Values from experiment

## TiAu (Pm-3m, polycrystal): Ordered antiferromagnetic moment per Ti atom in the orthorhombic Pmma (B19) form of TiAu at low temperature, estimated from neutron diffraction (the Pmma phase's own value, not a difference from the CsCl phase)
Lab-measured results
value: 0.15 muB per Ti